BiCoO3
Energy gap: 1.7 eV

La2O3
Energy gap: 6.0 eV

Pu2TeO2
Energy gap: 0.65 eV

Y3Al5O12
Energy gap: 6.5 eV

Cs2O
Energy gap: 2.0 eV

Li2B4O7
Energy gap: 10.1 eV